The band gap is 2.16 eV in K₂Sn₂S₈, against 1.59 eV in Pb₁₉As₂₆S₅₈.

The band gap of KThCuS₃ is around 2.95 eV.

ZnGa₆Pb₅S₁₅ is known to have a band gap of about 2.32 eV.

The valence and conduction bands of Pb2.8SBr1.8I1.9 are separated by 2.29 eV.

Consider PbS0.5Se0.5, which has a band gap of approximately 0.33 eV.